KY(WO4)2 is a wide-gap material whose band gap is 4.3 eV. What is the band gap of Ba2CoWO6? It is 2.46 eV. WB has a band gap of 0 eV. It is a metal. The band gap in Li2WO4 amounts to around 4.1 eV.